Table 6. Band gap of some solids
Material	Eg (eV)
Ca2Os2O7	0.24
SrNb2V2O11	2.01
zirconium titanate (ZrTiO4)	3.65
Bi4ClI3O4	1.81
bismuth orthotantalate (BiTaO4)	2.7
calcium bismuth titanate (CaBi4Ti4O15)	3.36